For cadmium aluminum sulfide, $E_g$ = 4.2 eV.

The energy gap is 2.57 eV in PbGeS₃, against 2.52 eV in Hg₄BiS₂Cl₅.

What is the energy gap of Ba₂ThS₆? It is 2.46 eV.

Diantimony trisulfide is a semiconductor. Its energy gap is around 1.7 eV.

Take the energy gap of Li₄MgGe₂S₇ to be 4.12 eV.